The valence and conduction bands of CaTiO₃ are separated by 3.5 eV. Ca₃Pd₄Bi₈ is a metal (Eg = 0 eV). Take the band gap of ZnCaOS to be approximately 3.7 eV. How wide is the band gap in CaTa₄O₁₁? It's approximately 4.4 eV. The band gap in CsCa₂Nb₃O₁₀ amounts to 3.65 eV. The band gap of CaIrSi₃ is 0 eV, as it is metallic. Eg(Ca₂Nb₂O₇) = 4.3 eV. For Na₂Ca₂(CO₃)₃, the band gap is 6.05 eV. Another example is Ca₂Sn, with a band gap of 0.9 eV. Take the band gap of CaAs₃ to be approximately 0.17 eV.